Measured properties

According to lab measurements, C14H10F2N3 (P21/m, 300 K) has a unit cell of 10.41 Å³ per atom.